| Crystal | Band gap (eV) |
|---|---|
| LaFS0.51Se0.49 | 2.35 |
| LaMg6Ga6S16 | 3.0 |
| LaPt2Ge2 | 0 |
| LaNi4Cu | 0 |
| SrLaCuS3 | 1.86 |
| La3Sb4Au3 | 0.15 |
| La5Si3 | 0 |
| La2MoO6 | 3.65 |
| La2NiO4 | 4.0 |
| lanthanum vanadite | 1.1 |